For YNi5, the forbidden gap is zero.

Ba2NiWO6 exhibits a forbidden gap of approximately 3.2 eV.